Values from experiment

| composition | unit cell, experimental |
|---|---|
| BaMo6O10 (Pnma) | a = 10.15 Å, b = 8.64 Å, c = 9.18 Å, 11.9 Å³ per atom |
| InTe (Fm-3m, cubic rocksalt, 300 K) | a = 6.18 Å |
| Gd2O3 (I213) | a = 10.81 Å, 15.8 Å³ per atom |
| H9C5N3 (P21/c, 213 K) | 8.0 Å³ per atom |
| CeAuAs2 (P4/nmm, powder) | a = 4.11 Å, c = 10.15 Å |
| CaFe4As3 (Pnma, 15 K) | a = 11.85 Å, b = 3.74 Å, c = 11.55 Å, 16.0 Å³ per atom |
| LaTiO3 (Pnma, orthorhombic perovskite, Pbnm setting, 300 K) | a = 5.63 Å, b = 5.62 Å, c = 7.92 Å |
| BaNi2As1.796P0.204 (I4/mmm, 295 K) | a = 4.13 Å, c = 11.64 Å |
| Cs2S (Pnma) | a = 8.57 Å, b = 5.38 Å, c = 10.38 Å, 39.9 Å³ per atom |
| Li3Sb (Fm-3m) | a = 6.57 Å, 17.7 Å³ per atom |
| Zr2TiAl (Fm-3m) | a = 6.84 Å |
| Lu3Se4O12F (P63, 273 K) | a = 9.88 Å, c = 7.07 Å, 14.9 Å³ per atom |
| TiN (Fm-3m, powder) | a = 4.24 Å |
| AlH4NF4 (P42/mbc) | a = 5.06 Å, c = 12.71 Å, 8.1 Å³ per atom |
| MnSeO3 (Pnma, powder, 295 K) | a = 6.09 Å, b = 7.87 Å, c = 5.14 Å |
| ErB2Rh3 (C2/m) | 12.8 Å³ per atom |